Energy gap
- CuSm3GeS7: 2.29 eV
- CePt4Ge12: 0 eV
- K4GeP4S12: 3.0 eV
- iron digermanide: 0 eV
- Pb0.88Ge0.12Se: 0.28 eV
- La2NiGe3: 0 eV
- BaAlGe: 0 eV
- Cd4GeSe6: 1.77 eV
- Ca6SiGeO2: 0.84 eV
- Ge(SeO3)2: 5.27 eV